Band gap
- Li2MnSnSe4: 2.03 eV
- Na4SnSe4: 2.17 eV
- Ag2SnTe3: 0.08 eV
- Cs2SnCl2.35Br3.65: 3.4 eV
- Tl2Sn(AsSe3)2: 1.08 eV
- Ni3Sn: 0 eV